Ga1.8In0.2O3 has a band gap of 4.36 eV. Eg(TlGaSnSe4) = 1.95 eV. UGa2 has no band gap: it is a metal. The band gap in CuAl0.75Ga0.25O2 amounts to 3.17 eV.